Laboratory data

[experimental] CoZnO2 (Fm-3m, 300 to 900 K): linear thermal expansion coefficient = 14.9 10⁻⁶/K
[experimental] TiC0.7N0.3 (Fm-3m, 298 to 1273 K): linear thermal expansion coefficient = 8.47 10⁻⁶/K
[experimental] MgSiO3 (Pbca, powder, along a, 293 to 1094 K): linear thermal expansion coefficient = 10.9 10⁻⁶/K
[experimental] WSe2 (P63/mmc, monolayer, hexagonal layered, in the basal plane, 291 to 837 K): linear thermal expansion coefficient = 3.5 10⁻⁶/K
[experimental] BaMoO4 (I41/a, powder, 298 to 1273 K): linear thermal expansion coefficient = 8.53 10⁻⁶/K
[experimental] Al2SiO5 (Pnnm, powder, 300 to 1273 K): linear thermal expansion coefficient = 8.5 10⁻⁶/K
[experimental] YbVO4 (I41/amd, powder, in the basal plane, 303 to 1173 K): linear thermal expansion coefficient = 4.35 10⁻⁶/K
[experimental] Ca3TaAl3(SiO7)2 (P321, in the basal plane, 295 to 1473 K): linear thermal expansion coefficient = 8.51 10⁻⁶/K
[experimental] V5SiB2 (I4/mcm, polycrystal, along c, 298 to 1273 K): linear thermal expansion coefficient = 8.3 10⁻⁶/K
[experimental] TiB2 (P6/mmm, along c, 300 to 1073 K): linear thermal expansion coefficient = 9.3 10⁻⁶/K
[experimental] NaCl (Fm-3m, B1 rock salt, 300 K): linear thermal expansion coefficient = 39.2 10⁻⁶/K
[experimental] BaY2O4 (Pnma, polycrystal, 88% dense, 300 to 1000 K): linear thermal expansion coefficient = 10.8 10⁻⁶/K
[experimental] GaN (P63mc, 295 K): linear thermal expansion coefficient = 3.37 10⁻⁶/K
[experimental] Al0.73Sc0.27N (P63mc, film, along c, 298 to 873 K): linear thermal expansion coefficient = 4.4 10⁻⁶/K
[experimental] KI (Fm-3m, 300 K): linear thermal expansion coefficient = 40.8 10⁻⁶/K
[experimental] Ti0.83Nb0.17 (Cmcm, orthorhombic alpha'' martensite, 323 to 588 K): linear thermal expansion coefficient = 8.23 10⁻⁶/K